| Crystal | Band-gap energy (eV) |
|---|---|
| Sb2PbO6 | 3.54 |
| Gd2CuO4 | 1.41 |
| GaInO3 | 3.3 |
| Ca3Fe2Cl2O5 | 2.08 |
| Na2La2Ti3O10 | 3.5 |
| KCdCO3F | 5.11 |